PbTe0.55Se0.35S0.1 has a gap of 0.32 eV. K2Hg6S7 exhibits a gap of 1.51 eV. What is the gap of NaIn5S8? It is 2.4 eV. The valence and conduction bands of ScTlS2 are separated by approximately 1.51 eV.